The band gap is 3.52 eV for Sr3GeOSe4, 1.8 eV for cerium vanadate, 3.28 eV for Gd2MoO6, 2.8 eV for NaIn0.9Fe0.1O2, 4.0 eV for La2NiO4, 3.57 eV for KTaO3 (perovskite), 2.9 eV for Mg2YVO6, 2.0 eV for vanadium(III) oxychloride (VOCl), 1.17 eV for Cu3O4V and 3.6 eV for Gd2SeO2.